YbTe possesses a gap of 1.8 eV. With a gap of about 1.47 eV, Tl₂TeI₆ is a semiconductor. SnSe0.8Te0.2 possesses a gap of approximately 0.6 eV. The valence and conduction bands of GaSe0.32Te0.68 are separated by approximately 1.77 eV. PtTe is a metal (E_g = 0 eV). PbTe is a narrow-gap material with a gap of 0.31 eV. CuTeBr is a semiconductor. Its gap is approximately 1.4 eV. For Cu0.55Ag0.4InTe2, E_g = 0.89 eV. CuTe₂ is metallic, so its gap is 0 eV. E_g(GeTe) = 0.7 eV.